Laboratory data

Gd2IrIn8 (P4/mmm, tetragonal) | experimental | magnetic order antiferromagnetic